With a band gap of approximately 2.51 eV, Li2PbSiS4 is a semiconductor.

What is the band gap of Cs4PbI6? It is 3.38 eV.

Going from Ag6PS5Br to TlSbP2S6, the band gap rises from 1.95 eV to 2.34 eV.